Laboratory data

[lab-measured] In (I4/mmm): Approximate indium content at which the indium-rich In-Hg solid solution changes from face-centred tetragonal to face-centred cubic as Hg is added (about 7 at.% Hg): value = 93 at.% In